Band-gap energy
- LiInTe2: 1.5 eV
- K3Li2Nb5O15: 3.2 eV
- Li2SnTeO6: 4.0 eV
- Li2CdSiS4: 3.76 eV
- Cu0.11Li0.89GaO2: 3.0 eV
- Li2PtO3: 2.3 eV
- Li2CdGeS4: 3.15 eV
- LiNiO2: 0.4 eV
- Li0.6Ag0.4GaS2: 3.4 eV
- Li2MnSnSe4: 2.03 eV